Pd2Si is metallic, so its band gap is 0 eV.

Pd2ZrIn has no band gap: it is a metal.

Pd2SnU2 is a metallic conductor, and has no band gap.

What is the band gap of Pd? It has none, as it is a metal.

What is the band gap of UPd2Si2? It has none, as it is a metal.

PdSbTe has a band gap of 0 eV. It is a metal.